Experimental results

Experiments find that Ti0.8Fe1.2O3 (R-3) has a unit cell of a = 5.079 Å, c = 13.985 Å.
Experiments find that Al4B2O9 (C2/m, 293 K) has a unit cell of 10.30 Å³ per atom.
Experiment gives RbZnSb (P63/mmc, 100 K) a unit cell of a = 4.547 Å.
Experiments find that RbAg5S3 (P-6) has a unit cell of a = 13.389 Å, c = 8.04 Å, 23.11 Å³ per atom.
Experiments find that SrCoP2O7 (P21/c) has a unit cell of 12.65 Å³ per atom.
Experiments find that C14H18CoN2O5 (P1, 296 K) has a unit cell of 11.14 Å³ per atom.
Experiments find that CaV2O6 (C2/m, powder) has a unit cell of a = 10.063 Å, b = 3.674 Å, c = 7.04 Å.
Experiment gives Co0.1Fe0.9Ge (P213, film) a unit cell of a = 4.691 Å.
Experiments find that TiMnO3 (R-3) has a unit cell of a = 5.139 Å, c = 14.283 Å, 10.89 Å³ per atom.
Experiment gives Ba2YFe3O8 (P4/mmm, powder, 295 K) a unit cell of a = 3.917 Å, c = 11.825 Å.
Experiment gives CoH4SO6 (Cmc21, 298 K) a unit cell of a = 18.25 Å, b = 7.599 Å, c = 9.813 Å, 9.45 Å³ per atom.
Experiment gives ErSi2Pd2 (I4/mmm) a unit cell of a = 4.072 Å, c = 9.855 Å, 16.34 Å³ per atom.
Experiment gives YI3 (R-3, powder) a unit cell of a = 7.505 Å.
Experiment gives V2CdP4O14 (P-1) a unit cell of 11.79 Å³ per atom.
Experiments find that Na7AlH2C4O12F4 (P-1) has a unit cell of 10.98 Å³ per atom.
Experiments find that ZrNb3 (Im-3m) has a unit cell of a = 3.368 Å.